Experimental results

[measured] NiF2 (P42/mnm): unit cell = a = 4.65 Å, c = 3.084 Å, 11.11 Å³ per atom